| Compound | Eg (eV) |
|---|---|
| Li2PbSiS4 | 2.51 |
| Na4MgSi2Se6 | 2.85 |
| CaAl2Si2 | 0 |
| TaReSi | 0 |
| praseodymium monosilicide | 0 |
| EuCu2SiS4 | 2.36 |
| Lu2Fe3Si5 | 0 |
| TiSiRu2 | 0.24 |
| LaPt2Si2 | 0 |
| bismuth silicon oxide | 3.25 |